Measured properties

Task: give the experimental result for CuBi2O4 (P4/ncc, film, 700 nm, transmittance and reflectance).
Answer: band gap 1.5 eV

Q: What band gap has been measured for ZnSe (P63mc, nanostructure, photoluminescence)?
A: 2.7 eV.

Task: give the experimental result for Sr2Nb2O7 (Cmc21, powder, layered perovskite, UV-vis diffuse reflectance spectroscopy).
Answer: band gap 3.9 eV

Task: give the experimental result for NaVO3 (C2/c, powder, diffuse reflectance (Kubelka-Munk) absorption onset, 295 K).
Answer: band gap 3.1 eV

Task: give the experimental result for SnTe (Fm-3m, few layer, 0.63 nm, (001) face, ferroelectric distorted rock salt, 1 unit cell thick, scanning tunneling spectroscopy, 4.7 K).
Answer: band gap 1.5 eV

Q: What band gap has been measured for Bi2BrIO2 (P4/nmm, optical absorption edge)?
A: 1.9 eV.

Task: give the experimental result for ZrNiSn (F-43m, activation of high-temperature resistivity).
Answer: band gap 0.5 eV

Q: What band gap has been measured for CdSnAs2 (I-42d)?
A: 0.3 eV.

Task: give the experimental result for PbTe (Fm-3m, 6-layer polytype, film, 0.65 nm, (001) face, scanning tunnelling spectroscopy, 1.9 K).
Answer: band gap 1.5 eV

Q: What band gap has been measured for GeS (Pnma, orthorhombic layered, optical absorption, 80 K)?
A: 1.7 eV.

Task: give the experimental result for InSb2Se4Br (C2/m, UV-vis diffuse reflectance).
Answer: band gap 1.4 eV

Q: What band gap has been measured for Al0.79Ga0.21As (F-43m, photoluminescence, 2 K)?
A: 2.1 eV.

Task: give the experimental result for Ga0.68In0.32As0.28Sb0.72 (F-43m, 300 K).
Answer: band gap 0.5 eV

Q: What band gap has been measured for Ti(SnO2)2 (P42/mbc, powder, surface photovoltage spectroscopy)?
A: 1.5 eV.

Q: What band gap has been measured for BiSBr (Pnma, experimental value quoted from Springer Materials)?
A: 1.9 eV.

Task: give the experimental result for B0.03Ga0.97As (F-43m, film, photothermal deflection spectroscopy).
Answer: band gap 1.4 eV

Task: give the experimental result for Pb5(SI3)2 (C2/m, diffuse reflectance).
Answer: band gap 1.7 eV

Q: What band gap has been measured for CdSe (F-43m, band-edge photoluminescence peak, 77 K)?
A: 1.7 eV.

Q: What band gap has been measured for In0.98Ga1.02P2 (F-43m, spectroscopic ellipsometry, 295 K)?
A: 1.9 eV.

Task: give the experimental result for Ba0.7Sr0.3O (Fm-3m, film, electron energy loss spectroscopy).
Answer: band gap 4.3 eV

Q: What band gap has been measured for RbLaTa2O7 (P4/mmm, powder, diffuse reflectance)?
A: 3.9 eV.

Q: What band gap has been measured for Ba2SrSc2Cu2S2O5 (I4/mmm, diffuse reflectance)?
A: 3.1 eV.

Task: give the experimental result for PrFeO3 (Pnma, powder, diffuse reflectance).
Answer: band gap 2.0 eV

Q: What band gap has been measured for Ga2O3 (C2/m, nanostructure, beta, monoclinic, diffuse reflectance)?
A: 4.8 eV.

Q: What band gap has been measured for KBr (Fm-3m, threshold of recombination-luminescence excitation)?
A: 7.3 eV.

Task: give the experimental result for AgAlS2 (I-42d, the energy of the direct band-edge exciton, at 300 K, by thermoreflectance spectroscopy, on a single crystal).
Answer: band gap 3.2 eV

Task: give the experimental result for Zn0.9Cd0.1O (P63mc, film, UV-vis transmittance and reflectance, 295 K).
Answer: band gap 3.0 eV

Task: give the experimental result for Ti0.9688V0.0312O2 (I41/amd, diffuse reflectance, 295 K).
Answer: band gap 3.2 eV

Task: give the experimental result for CdS (P63mc, nanostructure, UV-vis reflectance).
Answer: band gap 2.4 eV

Task: give the experimental result for Li2CdGeSe4 (Pna21, powder, diffuse reflectance).
Answer: band gap 2.5 eV

Task: give the experimental result for BaZrS3 (Pnma, film, orthorhombic distorted perovskite, optical absorption and photoluminescence, 300 K).
Answer: band gap 1.8 eV

Task: give the experimental result for Cu1.72Zn1.16Sn0.99Se4 (I-4, film, photoluminescence excitation, 4.2 K).
Answer: band gap 1.0 eV